When Cu3As0.6Sb0.4S4 (I-42m) is measured, the unit cell is a = 5.33 Å.

When Fe2H4O2F5 (Imma) is measured, the unit cell is a = 7.472 Å, b = 10.928 Å, c = 6.606 Å, 10.37 Å³ per atom.

Researchers measured Mn2GaCo0.75V0.25 (F-43m) and found that its unit cell is a = 5.881 Å.

When N1.66H6.64K1.34AlF6 (Fm-3m) is measured, the unit cell is a = 8.724 Å.

When MgAl2O4 (Fd-3m, polycrystal) is measured, the unit cell is a = 8.068 Å.

When CsMnP (P4/nmm, powder, 295 K) is measured, the unit cell is a = 4.304 Å.

When C9H13 (P-1, 100 K) is measured, the unit cell is 8.24 Å³ per atom.

When CsC4O2N2H3S (C2/m, 300 K) is measured, the unit cell is 13.75 Å³ per atom.

Researchers measured C12H15Ir (P21/c, 173 K) and found that its unit cell is 8.85 Å³ per atom.

When Na3BP2O8 (C2/c) is measured, the unit cell is 11.78 Å³ per atom.

Researchers measured Cr3(PO4)2 (P21/c) and found that its unit cell is b = 9.492 Å.

Researchers measured Na3P6N11 (P213) and found that its unit cell is a = 10.112 Å, 12.92 Å³ per atom.

When Nb0.76Ti0.24FeSb (F-43m, 97.1% dense) is measured, the unit cell is a = 5.939 Å.

Researchers measured C18H12N2O2 (P-1, 293 K) and found that its unit cell is a = 3.817 Å, b = 6.516 Å, c = 13.531 Å.

Researchers measured C10H8Cl2F2N2Pt (P-1, 150 K) and found that its unit cell is a = 6.956 Å, b = 7.019 Å, c = 7.63 Å.

Researchers measured CaW0.51Mo0.49O4 (I41/a) and found that its unit cell is a = 5.234 Å, c = 11.401 Å.

Researchers measured Sr3GaAs3 (Pnma, 200 K) and found that its unit cell is a = 12.757 Å, b = 19.268 Å, c = 6.503 Å, 28.54 Å³ per atom.

When K0.6Na0.4MgF3 (Pm-3m, 293 K) is measured, the unit cell is a = 3.954 Å.

When LaZnSbO (P4/nmm, ZrCuSiAs type, tetragonal, 300 K) is measured, the unit cell is a = 4.227 Å, c = 9.538 Å.

When SmFe11Mo (I4/mmm) is measured, the unit cell is a = 8.565 Å, c = 4.786 Å.

Researchers measured NaSr3Be3B3O9F4 (R3m, 93 K) and found that its unit cell is a = 10.447 Å, c = 8.309 Å, 11.38 Å³ per atom.

When La3SiAgSe7 (P63) is measured, the unit cell is a = 10.576 Å, c = 5.987 Å, 24.16 Å³ per atom.

Researchers measured SrMnGe2O6 (C2/c, clinopyroxene, monoclinic C2/c) and found that its unit cell is a = 10.351 Å, b = 9.42 Å, c = 5.509 Å.

When H16C6BrN (P212121, 295 K) is measured, the unit cell is a = 8.023 Å, b = 8.308 Å, c = 13.587 Å, 9.43 Å³ per atom.